Energy gap
- lithium gallium sulfide (LiGaS2): 4.15 eV
- Li2PdO3: 2.29 eV
- lithium aluminum nitride: 4.4 eV
- LLF: 11.0 eV